What is the band gap of SnS0.4Se1.6? It is about 1.41 eV.

For CuHgSCl, Eg = 1.52 eV.